Table 5. Gap of some solids
Material	E_g (eV)
Ba₂AsSbSe₅	1.43
Ba₂V₂O₇	3.09